Reported measurements

- AuGa2 (Fm-3m): melting point (experimental) 765 K
- C10H18 (P21/c): melting point (experimental) 242.7 K